| Compound | $E_g$ (eV) |
|---|---|
| TmIn3 | 0 |
| thulium vanadate (TmVO4) | 3.7 |